Hg2GeSe4 is characterized by a bandgap of about 1.17 eV.

How wide is the bandgap in GeV4S8 (F-43m)? It's approximately 0.3 eV.